Table 3. Forbidden gap of some solids
Material	$E_g$ (eV)
Mg2Ge0.6Si0.4	0.75
Mg3Pb3TeP2O14	4.96
AgMg	0
Ba1.9Eu0.1MgSi2O7	6.89